Ni₃Al
Energy gap: 0 eV

KNiF₃
Energy gap: 6.2 eV

LaNiBN
Energy gap: 0 eV

LuNi₂B₂C
Energy gap: 0 eV